Band gap
- Zn0.97Cd0.03Se: 2.66 eV
- CdCr2Se4: 1.3 eV
- Cu2CdGeS1.6Se2.4: 1.61 eV
- CdAlInS4: 3.2 eV
- Ca2CdTeO6: 3.9 eV
- ZnCd3O4: 2.8 eV